Experiment gives ErB2C2 (P4/mbm) a unit cell of a = 5.33 Å, c = 3.51 Å, 10.0 Å³ per atom. Experiments find that Np2Se5 (P42/nmc, 100 K) has a unit cell of a = 5.45 Å, c = 10.64 Å, 22.6 Å³ per atom. Experiment gives Sr (Fm-3m) a unit cell of a = 6.08 Å, 56.3 Å³ per atom. Experiments find that Nb4Cu0.2SiSb2 (I4/mcm, doped, tetragonal defect W5Si3-type, 160 K) has a unit cell of a = 10.4 Å, c = 4.92 Å. Experiment gives LiAl(SiO3)2 (P6222) a unit cell of a = 5.22 Å, c = 5.46 Å. Experiments find that BiSCl0.399I0.601 (Pnma) has a unit cell of a = 8.37 Å, b = 4.11 Å, c = 10.04 Å. Experiment gives C6H8O2N3Br (P21/c, 293 K) a unit cell of 10.7 Å³ per atom. Experiment gives SrFeO2.748 (Pm-3m) a unit cell of a = 3.87 Å. Experiments find that CaAlSiO4F (C2/c, powder, 295 K) has a unit cell of a = 6.44 Å. Experiment gives Mg0.95Mo0.05B2 (P6/mmm) a unit cell of a = 3.08 Å. Experiment gives Cs2PdC2 (P-3m1, powder) a unit cell of a = 5.62 Å. Experiment gives C14H20N2NiO8S2 (P-1, 296 K) a unit cell of 9.7 Å³ per atom. Experiment gives U3Ni3Sn4 (I-43d, cubic Y3Au3Sb4-type) a unit cell of a = 9.36 Å. Experiment gives NaY(WO4)2 (I-4) a unit cell of a = 5.2 Å, c = 11.27 Å. Experiment gives TaSb2 (C2/m, polycrystal, 295 K) a unit cell of a = 10.22 Å, b = 3.64 Å, c = 8.29 Å. Experiments find that Ti1.05Al1.944Si0.006 (I41/amd) has a unit cell of a = 3.98 Å, c = 24.43 Å.